Bandgap
- Zn0.83Cd0.17Se: 2.49 eV
- ZnS0.5Te0.5: 2.36 eV
- Cs₂ZnGe₃Se₈: 2.31 eV
- zinc selenogallate: 2.2 eV